Dy2O3 possesses a band gap of around 5.0 eV. DyOBr is an insulator whose band gap is about 5.41 eV.